Forbidden gap
- CsCdGdSe3: 2.6 eV
- La2CuSbS5: 2.06 eV
- CuLa3GeS7: 2.57 eV
- C16H24Br2Cl2CuN2: 2.09 eV
- CuGa0.3Al0.7O2: 2.1 eV
- Cu0.7Zn0.3: 0 eV
- Cu3SbSe3: 0.95 eV
- Cu3YSe3: 0.88 eV
- Ba2Cd2Cu2S5: 2.21 eV
- Cu2V2O7: 2.2 eV